Measured properties

When Rh3In2S2 (R-3m, 293 K) is measured, the unit cell is a = 5.59 Å.